Band gap
- Na0.75Cu0.25In5S8: 1.85 eV
- Cu2SiS3: 2.56 eV
- EuCuAs: 0 eV
- CuP2: 1.55 eV
- RbHfCuS3: 1.7 eV
- CuSbS2: 1.5 eV